Table 9. Band gap of some solids
Material	Eg (eV)
Hf2Ge	0
CeTiGe	0
Pb0.91Ge0.09Se	0.28
Cd4GeSe6	1.77
GeTa3	0
Si0.068Ge0.916Sn0.016	0.71
V2GeC	0
Cs4GeP4Se12	2.0
Cu2CdGeS3.2Se0.8	1.88
GeAs2	1.06